Table 4. Energy gap of some solids
Material	E_g (eV)
MgSnN2	2.3
MgY2S4	2.38
MgBi2O6	1.8
Cd3Mg	0
Mg3As2	2.6
MgDy2S4	2.38
BaFMgBi	0.9
MgSiP2	2.03
InMg3	0
HgMg3	0